For NiMoO4 (C2/m), $E_g$ = 2.2 eV. YbNi2Ge2 has a band gap of 0 eV. It is a metal. NiZr2 has no band gap: it is a metal. TmNi2B2C is metallic, so its band gap is 0 eV.